Cs2NaLu0.995Ce0.005Br6
Band gap: 6.46 eV

Pb₂BO₃Br
Band gap: 3.33 eV

SnBr₂
Band gap: 3.4 eV

PbSbO₂Br
Band gap: 2.67 eV

ScBr₃
Band gap: 3.5 eV

AgBr0.75I0.25
Band gap: 2.45 eV